What is the band gap of Mg0.375Mn0.625GeN2? It is about 2.7 eV.

Another example is LaMg0.6667Ta0.3333O3, with a band gap of 4.6 eV.

It takes around 2.6 eV to lift an electron across the band gap of trimagnesium diarsenide (Mg₃As₂).

Another example is Mg0.457Mn0.543SiN2, with a band gap of 3.6 eV.